CsZn0.25W1.75O6 is a wide-gap material. Its energy gap is about 3.5 eV. ZnBi2O6 is a semiconductor with an energy gap of 1.8 eV. MnZn(GeN2)2 is a semiconductor whose energy gap is around 2.6 eV. The accepted value for the energy gap of Cu2ZnSnSe4 is 1.0 eV. Zn0.95Mg0.05O exhibits an energy gap of 3.26 eV. K2ZnSe2 possesses an energy gap of 3.4 eV.